For FePSe₃, the band gap is 1.3 eV. Fe₃Si₅Y₂ is a metal ($E_g$ = 0 eV). YbFe₂Al₁₀ is a metal, with no band gap. For TaFeSb, the band gap is 0.53 eV. The band gap in CuFeO₂ amounts to 1.5 eV. UFe₂Si₂ has a band gap of 0 eV. It is a metal.